Bandgap
- C₇H₈N₂O₂: 2.49 eV
- C₂₄H₅₆BiI₉N₄: 1.58 eV
- C₁₀H₄N₄S₄: 2.61 eV
- Na₂FeH₄C₅(N₂O)₃: 2.45 eV